U2Pd2In is a metallic conductor, and has no band gap. The conduction band of Hg3In2Te6 lies 0.72 eV above its valence band.